What is the band gap of Ag3AuTe2? It is 0.58 eV.

Take the band gap of samarium monotelluride (SmTe) to be 0.63 eV.

Pd5Te is a metal, with no band gap.

What is the band gap of Pd3Te? It has none, as it is a metal.